| Crystal | Gap (eV) |
|---|---|
| Co₂Si | 0 |
| YCo₂ | 0 |
| LaCo₉Si₄ | 0 |
| Lu₂CoGa₈ | 0 |